{"formula": "NbO2 (I41/a, 295 K)", "source": "measured", "elastic constant C66 [GPa]": 57}
{"formula": "SrMoO4 (I41/a)", "source": "measured", "elastic constant C66 [GPa]": 42}
{"formula": "TiB2 (P6/mmm)", "source": "measured", "elastic constant C66 [GPa]": 303}
{"formula": "GeO2 (P3121)", "source": "measured", "elastic constant C66 [GPa]": 22}
{"formula": "NdScO3 (Pnma)", "source": "measured", "elastic constant C66 [GPa]": 108}
{"formula": "Mn3Ge (P63/mmc, hexagonal kagome, antiferromagnetic, 300 K)", "source": "measured", "elastic constant C66 [GPa]": 43}
{"formula": "SrSO4 (Pnma, 100 K)", "source": "measured", "elastic constant C66 [GPa]": 26}
{"formula": "HoVO4 (I41/amd)", "source": "measured", "elastic constant C66 [GPa]": 16}
{"formula": "AgGaSe2 (I-42d)", "source": "measured", "elastic constant C66 [GPa]": 25}